AgBiO3 exhibits a band gap of approximately 0.87 eV.

For Bi12O15Cl6, Eg = 2.54 eV.

It takes about 2.3 eV to lift an electron across the band gap of KBiP2S6.

LiMgBi (Eg = 0.4 eV) is a narrow-gap material.

EuFBiS2 is metallic, so its band gap is 0 eV.

Cs3Bi0.96Sb1.04Br9 possesses a band gap of about 2.47 eV.